Reported measurements

[experimental] FeH12C4SN2O4F3 (P-1, 293 K): unit cell = 8.73 Å³ per atom
[experimental] Ga2Fe2Bi2O9 (Pbam): unit cell = b = 8.355 Å, c = 5.929 Å
[experimental] CrCl2 (Pnnm, powder): unit cell = a = 6.624 Å, b = 5.974 Å, c = 3.488 Å
[experimental] Si2N3H (Cmc21): unit cell = a = 9.193 Å, b = 5.41 Å, c = 4.819 Å
[experimental] Pd0.99Te0.40Bi0.61 (P63/mmc): unit cell = a = 4.196 Å, c = 5.684 Å
[experimental] H11C6NO2 (P21/c, 150 K): unit cell = 8.05 Å³ per atom
[experimental] Li3Si3Ag2 (P42/nnm): unit cell = a = 6.055 Å, c = 6.164 Å, 14.12 Å³ per atom
[experimental] NiH6C5N2O6 (P-1, 100 K): unit cell = 9.49 Å³ per atom
[experimental] VSi2 (P6222): unit cell = a = 4.57 Å, c = 6.37 Å
[experimental] NdPO4 (P21/c): unit cell = 12.14 Å³ per atom
[experimental] WSCl4 (P-1): unit cell = a = 6.092 Å
[experimental] BH5C6O2F2 (P21/c, 100 K): unit cell = 10.03 Å³ per atom
[experimental] Gd3Co0.25Ni1.75 (C2/m): unit cell = a = 13.42 Å, b = 3.736 Å, c = 9.6 Å
[experimental] PbZr0.7Ti0.3O3 (R3c, ceramic, rhombohedral perovskite, hexagonal setting): unit cell = a = 5.795 Å, c = 14.309 Å
[experimental] SrPd3Si2 (Imma, orthorhombic ErRh3Si2-type, Imma setting, 300 K): unit cell = a = 7.181 Å, b = 10.092 Å, c = 5.779 Å
[experimental] SrV3O7 (Pmmn, 187 K): unit cell = a = 5.292 Å, b = 10.539 Å, c = 5.286 Å, 13.40 Å³ per atom
[experimental] La2Ru3Ge5 (Ibam): unit cell = a = 10 Å, b = 12.51 Å, c = 5.92 Å
[experimental] SmInRh (P-62m): unit cell = a = 7.509 Å, c = 3.975 Å, 21.57 Å³ per atom
[experimental] C10H30I7N3Pb2 (Cc, 293 K): unit cell = 15.10 Å³ per atom
[experimental] SiI4 (Pa-3): unit cell = a = 11.986 Å, 43.05 Å³ per atom
[experimental] H2C4S5 (Pnma, 293 K): unit cell = a = 13.015 Å, b = 9.193 Å, c = 6.151 Å, 16.72 Å³ per atom
[experimental] Mn3AsN (I4/mcm, 295 K): unit cell = a = 5.782 Å, c = 8.37 Å
[experimental] Sm2CoNiO6 (Pnma): unit cell = a = 5.408 Å, b = 7.534 Å, c = 5.31 Å
[experimental] H10C6O3 (P-1, 153 K): unit cell = 8.64 Å³ per atom